| Compound | E_g (eV) |
|---|---|
| SmHfO2N | 2.85 |
| HfS0.51Se1.49 | 1.35 |
| Hf | 0 |
| HfRuP | 0 |
| HfS1.36Se0.64 | 1.66 |
| HfGe2 | 0 |
| BaHfN2 | 2.17 |
| Hf3N4 | 1.8 |
| GeHfIr | 0 |
| CsHfCuSe3 | 1.2 |